Values from experiment

composition	unit cell (lab-measured)
Fe2Ge3 (P-4c2, 298 K)	a = 5.599 Å, c = 8.953 Å
V2P0.5As0.5C (P63/mmc, 293 K)	a = 3.09 Å, c = 11.1 Å
CrC4NO5 (P-1)	15.84 Å³ per atom
SrLa(FeO3)2 (R-3c)	a = 5.51 Å, c = 13.458 Å
TlBiS2O8 (P-1)	14.17 Å³ per atom
Sn7Ru3 (Im-3m, 293 K)	a = 9.353 Å, 20.46 Å³ per atom
YVO4 (I41/amd)	a = 7.118 Å, c = 6.289 Å, 13.28 Å³ per atom
PrCuO2 (R-3m)	a = 3.75 Å, c = 17.09 Å, 17.34 Å³ per atom